| compound | shear modulus [GPa], experimental |
|---|---|
| Fe2.98O4 (Fd-3m, 99.5% dense) | 55.5 |